compound	thermal conductivity (lab-measured) [W/(m K)]
ZnTe (F-43m, 295 K)	13.21